Manganese phosphorus triselenide (MnPSe₃) possesses a band gap of 2.27 eV.

What is the band gap of rhodium diphosphide (RhP₂)? It is around 1.0 eV.

What is the band gap of NaSnP? It is 0.95 eV.

The accepted value for the band gap of AsP is 0.23 eV.

LaRhP is a metallic conductor, and has no band gap.

LiCdP has a 1.3 eV band gap.